The band gap is 2.22 eV for Rb₄Pb(PSe₄)₂, 2.58 eV for Rb₂CdP₂Se₆, 2.6 eV for Rb₂AgPS₄, 2.42 eV for RbEr₂AsS₇, 6.26 eV for RbZn₂BO₃Cl₂, 3.8 eV for Rb₂LiVO₄, 2.94 eV for RbPb₂Br₄I, 2.5 eV for RbAu(IO₃)₄, 2.35 eV for Rb₆Ta₄S₂₅ and 0 eV for Rb.